The bandgap in SrSi₆N₈ amounts to approximately 3.6 eV. Si₂Al₄O₄N₄'s bandgap is 5.0 eV. What is the bandgap of W₃Si? It has none, as it is a metal. ThIrSi is a metallic conductor, and has no bandgap.